YH₃ has a 2.45 eV band gap.

Consider RbH, which has a band gap of about 4.91 eV.